Laboratory data

- Ti2.13Ni2Sn0.87 (P42/mnm, 295 K): Young's modulus (experimental) 209 GPa
- Ba2YNbO6 (Fm-3m): Young's modulus (experimental) 217 GPa
- AlN (P63mc, 295 K): Young's modulus (experimental) 320 GPa
- Ti5CN4 (Fm-3m, 298 K): Young's modulus (experimental) 451 GPa
- Er2Si2O7 (P21/c, polycrystal): Young's modulus (experimental) 144 GPa
- LaPO4 (P21/c, polycrystal): Young's modulus (experimental) 151 GPa
- AlRu (Pm-3m, polycrystal): Young's modulus (experimental) 271 GPa
- TiB2 (P6/mmm): Young's modulus (experimental) 584.7 GPa
- Ti0.81W0.19C (Fm-3m): Young's modulus (experimental) 483 GPa
- Cu (Fm-3m, fcc, 300 K): Young's modulus (experimental) 127.8 GPa
- Ti3Si0.5Ge0.5C2 (P63/mmc, 300 K): Young's modulus (experimental) 310 GPa
- Cr3C2 (Pnma, polycrystal): Young's modulus (experimental) 459 GPa
- Yb2O3 (Ia-3, polycrystal): Young's modulus (experimental) 199 GPa
- UO2 (Fm-3m): Young's modulus (experimental) 219.3 GPa
- AuSn (P63/mmc): Young's modulus (experimental) 71 GPa
- TaC0.994 (Fm-3m, 296 K): Young's modulus (experimental) 537.7 GPa
- ZrO2 (P21/c, powder): Young's modulus (experimental) 244 GPa
- TaTe2 (C2/m, nanostructure, in the basal plane): Young's modulus (experimental) 70 GPa
- Ca(HO)2 (P-3m1): Young's modulus (experimental) 52.2 GPa
- NbN0.98 (Fm-3m, film): Young's modulus (experimental) 315 GPa
- GeTe (R3m): Young's modulus (experimental) 50.9 GPa
- ZrC (Fm-3m): Young's modulus (experimental) 402 GPa
- Cu2CoSnS4 (I-42m, polycrystal, 97% dense): Young's modulus (experimental) 58.9 GPa
- Y (P63/mmc): Young's modulus (experimental) 63.5 GPa